Measured properties

formula, source, unit cell
"C32H24O4 (P21/c, 293 K)", lab-measured, "a = 9.585 Å, b = 13.733 Å, c = 9.025 Å"
"NaPtF6 (R-3, 100 K)", lab-measured, c = 14.772 Å
"MnAs3H4S6N (R3, 93 K)", lab-measured, "a = 9.187 Å, c = 10.854 Å, 17.63 Å³ per atom"
BaNaCr2F9 (P21/c), lab-measured, 13.15 Å³ per atom
YGa1.85Al0.15 (P6/mmm), lab-measured, "a = 4.211 Å, c = 4.094 Å"
"AgInSe2 (I-42d, powder)", lab-measured, "a = 6.104 Å, c = 11.714 Å"
Na2MnP5O15 (P21/m), lab-measured, 12.99 Å³ per atom
"ZnGa2Te4 (I-4, powder)", lab-measured, "a = 5.93 Å, c = 11.859 Å"
Pt0.78Rh0.22 (Fm-3m), lab-measured, a = 3.882 Å
K3NaS2O8 (P-3m1), lab-measured, "a = 5.65 Å, c = 7.29 Å, 14.40 Å³ per atom"
"NdH3C3O6 (R3m, 296 K)", lab-measured, "a = 10.592 Å, c = 4.064 Å, 10.12 Å³ per atom"
PtSb2 (Pa-3), lab-measured, a = 6.44 Å
"EuEr2O4 (Pnma, powder)", lab-measured, b = 3.392 Å
"BaCe0.6Y0.3In0.1O2.8 (Pnma, ceramic, orthorhombic perovskite, Pmcn setting)", lab-measured, "a = 6.152 Å, c = 6.148 Å"
"C2NS2Cl3 (P212121, 173 K)", lab-measured, "a = 5.947 Å, b = 10.228 Å, c = 10.985 Å, 20.88 Å³ per atom"
"LiC6N4 (P2/c, 16 K)", lab-measured, 15.17 Å³ per atom
Sr7Au3 (P63mc), lab-measured, "a = 11.07 Å, c = 7.161 Å, 38.00 Å³ per atom"
"Er2FeAl4Ge2 (I4/mmm, polycrystal)", lab-measured, a = 4.114 Å
FeF3 (P321), lab-measured, "a = 5.2 Å, c = 6.66 Å, 13.00 Å³ per atom"
"Ca2Co2O5 (Ima2, film, 130 nm)", lab-measured, a = 14.88 Å
"C5H10N2NiO8 (P-1, 200 K)", lab-measured, "a = 6.109 Å, b = 7.691 Å, c = 10.741 Å"
"CeAlH6 (R-3m, powder)", lab-measured, "a = 6.464 Å, c = 6.261 Å"
"Al2H4C2P2O9F2 (P21/m, 160 K)", lab-measured, 11.64 Å³ per atom
"AsS (P21/c, 293 K)", lab-measured, 25.00 Å³ per atom
AgTe4Au (P2/c), lab-measured, b = 4.478 Å
YAlO3 (Pnma), lab-measured, "a = 5.329 Å, b = 7.37 Å, c = 5.178 Å"
LuMn6Ga0.4Ge5.6 (P6/mmm), lab-measured, "a = 5.19 Å, c = 8.132 Å"
"LiFe(SiO3)2 (C2/c, powder, 295 K)", lab-measured, "a = 9.67 Å, b = 8.663 Å, c = 5.297 Å"
"GeSb4Te7 (P-3m1, trigonal layered 147 phase, 300 K)", lab-measured, "a = 4.23 Å, c = 23.82 Å"
"ScAs2H4NO7 (P21/c, 293 K)", lab-measured, 11.69 Å³ per atom
"Bi2PdO4 (P4/ncc, powder, tetragonal P4/ncc, 298 K)", lab-measured, "a = 8.623 Å, c = 5.91 Å"
MnVSbO6 (Pbcn), lab-measured, "a = 4.66 Å, b = 17.143 Å, c = 4.96 Å, 11.01 Å³ per atom"